composition, source, unit cell
K2Sn(OH)6 (R-3), experimental, "a = 6.541 Å, c = 12.813 Å"